Bi2Ga4O9 is a semiconductor with an energy gap of 2.75 eV. For bismuth selenide (Bi2Se3), $E_g$ = 0.27 eV. Bi1.5Sb0.5Te1.7Se1.3 ($E_g$ = 0.24 eV) is a narrow-gap material. For Bi4O5I2, the energy gap is 2.18 eV.